With a band gap of around 2.02 eV, Ba2As2S5 is a semiconductor.

As4U3 has no band gap: it is a metal.

YbNi4As2 has no band gap: it is a metal.

Another example is Tl3AsSe3, with a band gap of approximately 1.3 eV.

AlAs (E_g = 2.16 eV) is a semiconductor.

GaAs0.25Sb0.75 has a band gap of around 0.68 eV.

The band gap in Na0.2K0.8AsSe2 amounts to approximately 2.07 eV.

CaPd2As2 is a metal (E_g = 0 eV).

FeAsS is a semiconductor whose band gap is 0.78 eV.

The accepted value for the band gap of CaAs3 is 0.17 eV.